Consider Cs2LiYBr6, which has a band gap of 5.7 eV. For Sb4Br2O5, the band gap is approximately 3.4 eV. The accepted value for the band gap of BaBrI is 5.58 eV. E_g(CsPbBrCl2) = 2.88 eV. For CsPbBr2.7Cl0.3, E_g = 2.36 eV. The band gap in CsHgBr3 amounts to 3.0 eV. With a band gap of 2.79 eV, CsPbBr0.6Cl2.4 is a semiconductor. Bi4Br3IO4 is a semiconductor with a band gap of 2.02 eV. What is the band gap of AgBr? It is about 2.6 eV. Rb2ZrCl4Br2 is a wide-gap material with a band gap of 3.78 eV.